{"formula": "UNiGe (Pnma, polycrystal)", "source": "lab-measured", "unit cell": "a = 7 Å, b = 4.233 Å, c = 7.197 Å"}
{"formula": "LiAl0.71Co0.29O2 (R-3m)", "source": "lab-measured", "unit cell": "a = 2.802 Å, c = 14.184 Å"}
{"formula": "SiBr3 (C2/m, 173 K)", "source": "lab-measured", "unit cell": "a = 6.633 Å, b = 11.438 Å, c = 7.507 Å"}
{"formula": "As2SO6 (P21212)", "source": "lab-measured", "unit cell": "a = 4.628 Å, b = 11.497 Å, c = 4.776 Å, 14.12 Å³ per atom"}
{"formula": "U3Cu2H10C2O20 (P-1)", "source": "lab-measured", "unit cell": "11.38 Å³ per atom"}
{"formula": "Na3MgC2BrO6 (Fd-3m)", "source": "lab-measured", "unit cell": "a = 14.17 Å, 13.68 Å³ per atom"}
{"formula": "ZnH8C6O4 (P2/c, 123 K)", "source": "lab-measured", "unit cell": "9.40 Å³ per atom"}
{"formula": "TiO (Fm-3m)", "source": "lab-measured", "unit cell": "a = 4.194 Å"}
{"formula": "YCo9Si4 (I4/mcm, 295 K)", "source": "lab-measured", "unit cell": "a = 7.754 Å"}
{"formula": "Gd(IO3)3 (P21/c, 297 K)", "source": "lab-measured", "unit cell": "b = 8.523 Å"}
{"formula": "H6C6Se (Pbcn, 90 K)", "source": "lab-measured", "unit cell": "a = 14.422 Å, b = 11.226 Å, c = 7.329 Å, 11.41 Å³ per atom"}
{"formula": "La2Ni3Si2 (P21/c, own structure type, monoclinic, P21/c setting, 300 K)", "source": "lab-measured", "unit cell": "a = 6.879 Å, b = 6.217 Å, c = 12.214 Å"}
{"formula": "Hf2Cu (I4/mmm)", "source": "lab-measured", "unit cell": "a = 3.17 Å, c = 11.133 Å, 18.64 Å³ per atom"}
{"formula": "Ho7InCo4Ge12 (P4/m, 293 K)", "source": "lab-measured", "unit cell": "a = 10.357 Å, c = 4.154 Å, 18.57 Å³ per atom"}
{"formula": "H7C6SICl2O3 (P212121, 293 K)", "source": "lab-measured", "unit cell": "a = 5.936 Å, b = 8.96 Å, c = 20.683 Å, 13.75 Å³ per atom"}
{"formula": "Th2Pd (I4/mcm)", "source": "lab-measured", "unit cell": "a = 7.33 Å, c = 5.93 Å"}